It takes about 1.2 eV to lift an electron across the bandgap of RhAsS.

Consider AgRhO2, which has a bandgap of around 1.7 eV.

LaRh2 has a bandgap of 0 eV. It is a metal.

The bandgap of YRh4B4 is 0 eV, as it is metallic.